Cs3Sb2Cl9
Band gap: 3.0 eV

Cs2MgSn3Se8
Band gap: 1.92 eV

Cs2InP2S7
Band gap: 3.24 eV

Cs2FeP2Se6
Band gap: 2.02 eV

Cs5P5Se12
Band gap: 2.17 eV

CsHgBr3
Band gap: 3.0 eV

CsPbBr2.7Cl0.3
Band gap: 2.36 eV

Cs2Au2Br6
Band gap: 1.6 eV

Cs2PtBr6
Band gap: 1.88 eV

Cu3ScS3
Band gap: 1.86 eV